Table 6. Bandgap of some solids
Material	E_g (eV)
CuLa3GeSe7	2.0
zirconium triselenide (ZrSe3)	1.1
Tl2Ge2Se5	2.0
Ag8SiSe6	0.97
Tl2SnHgSe4	1.26
K2FeGe3Se8	1.95